Laboratory data

PbSn0.55Ti0.45O3 (P4mm) by measurement -> unit cell a = 4.007 Å, c = 4.047 Å
CdInBr3 (Pnma) by measurement -> unit cell a = 9.447 Å, b = 4.105 Å
CeZn2 (Imma) by measurement -> unit cell a = 4.639 Å, b = 7.552 Å, c = 7.51 Å, 21.93 Å³ per atom
CoAl0.8Fe1.2O4 (Fd-3m) by measurement -> unit cell a = 8.325 Å
C8H16Au2MnN8O8 (P-1, 293 K) by measurement -> unit cell 12.89 Å³ per atom
Mn3Ge (Pm-3m, powder) by measurement -> unit cell a = 3.802 Å
NpAs (Fm-3m, 300 K) by measurement -> unit cell a = 5.838 Å
AlCuO2 (P63/mmc) by measurement -> unit cell a = 2.863 Å, c = 11.314 Å
GdGa2 (P6/mmm) by measurement -> unit cell a = 4.223 Å, c = 4.137 Å, 21.30 Å³ per atom
KCrF3 (C2/m, powder, monoclinic perovskite (I112/m), I112/m setting, 10 K) by measurement -> unit cell a = 5.807 Å, b = 5.814 Å, c = 8.587 Å
CrF3 (R-3c, powder) by measurement -> unit cell a = 4.986 Å, c = 13.214 Å
Ba2GdSbO6 (Fm-3m, powder, 300 K) by measurement -> unit cell a = 8.48 Å
KC3O3N9H4 (P-1, 200 K) by measurement -> unit cell 11.72 Å³ per atom
LiFeO2 (Fm-3m) by measurement -> unit cell a = 4.162 Å
Pd (Fm-3m, powder) by measurement -> unit cell a = 3.889 Å
Sb7Pd20 (R-3) by measurement -> unit cell a = 11.734 Å, c = 11.021 Å, 16.22 Å³ per atom
KAuSe2 (P4/mbm) by measurement -> unit cell a = 7.699 Å, c = 3.665 Å
HfSb2 (Pnnm) by measurement -> unit cell a = 9.978 Å, b = 14.989 Å, c = 3.851 Å, 24.00 Å³ per atom
C3HCl2 (P-1, 2 K) by measurement -> unit cell 15.32 Å³ per atom
TiFe0.96Al0.04 (Pm-3m) by measurement -> unit cell a = 2.988 Å
Cu0.96Ni5.04Sn2 (Pmmn) by measurement -> unit cell a = 5.376 Å, b = 4.296 Å, c = 4.51 Å
NaAsSe2 (Pbca) by measurement -> unit cell a = 5.83 Å, b = 24.27 Å, c = 11.82 Å, 26.13 Å³ per atom
H6C6NClO2 (P21/m, 293 K) by measurement -> unit cell 11.04 Å³ per atom
Zn0.95Cu0.05O (P63mc, nanostructure) by measurement -> unit cell a = 3.25 Å, c = 5.206 Å
AsS (P21/c) by measurement -> unit cell 24.98 Å³ per atom
LiCoPO4 (Pnma, 298 K) by measurement -> unit cell a = 10.211 Å, b = 5.921 Å, c = 4.706 Å, 10.16 Å³ per atom
EuRhIn (Pnma) by measurement -> unit cell c = 8.455 Å
AsS (P21/c, 293 K) by measurement -> unit cell 25.12 Å³ per atom
SrPbO3 (Pnma, powder) by measurement -> unit cell c = 5.855 Å
DyAlFe2 (P63/mmc) by measurement -> unit cell a = 5.212 Å, c = 16.69 Å
KCdAu3C6N6 (P312, 100 K) by measurement -> unit cell a = 6.765 Å, c = 8.309 Å, 19.37 Å³ per atom
LiNiCrF6 (P42/mnm) by measurement -> unit cell c = 9.027 Å